The band gap is 4.74 eV in nickel orthophosphate (Ni₃(PO₄)₂), against 1.9 eV in Si₄P₄Ru.